AGSe
Gap: 1.8 eV

KGaGeSe4
Gap: 2.32 eV

Ga0.995B0.005Se
Gap: 1.96 eV

gadolinium manganite
Gap: 1.2 eV

gadolinium aluminium borate (GdAl3(BO3)4)
Gap: 7.08 eV

Gd4Ti(SeO)4
Gap: 0.38 eV